composition & method & hole mass [m_e] \\
\hline
InCuTe2 (I-42d) & experiment & 0.78 \\
P (Cmce, orthorhombic black phosphorus, along c, 300 K) & experiment & 0.065 \\
CuAlO2 (R-3m, delafossite 3R, in the basal plane, 300 K) & experiment & 0.6 \\
SnSe (Pnma, orthorhombic Pnma (low-temperature phase), along b, 20 K) & experiment & 0.21 \\
TiS3 (P21/m, along b) & experiment & 0.95 \\
ZnSnAs2 (I-42d, 296 K) & experiment & 0.43 \\
CuInS2 (I-42d, heavy holes, 4.2 K) & experiment & 1.28 \\
SnS (Pnma, in the basal plane) & experiment & 0.2 \\
InTe (I4/mcm, along c) & experiment & 2 \\
GaSe (P63mc, film, 3 layers, in the basal plane) & experiment & 1.17 \\
SnSe (Pnma, orthorhombic Pnma layered, along a, 70 K) & experiment & 0.71 \\
InP (P63mc, nanostructure, in the basal plane) & experiment & 0.25 \\
CoSb3 (Im-3) & experiment & 0.095 \\
InSb (F-43m, heavy holes) & experiment & 0.43 \\
CaCuP (P63/mmc, film) & experiment & 0.44 \\
InSe (R3m, 3-layer polytype, in the basal plane) & experiment & 0.73 \\
Al2(FeSi)3 (P-1, polycrystal, 300 K) & experiment & 0.7 \\
CaEu(MgBi)4 (P-3m1, 300 K) & experiment & 0.78 \\
Tl3SbS3 (R3m, heavy holes, 10 K) & experiment & 0.88 \\